Experimental results

Experiment gives SrRuO3 (Pnma, at 10 K, by inelastic neutron scattering, on coaligned single crystals) a spin stiffness of 94.2 meV Å².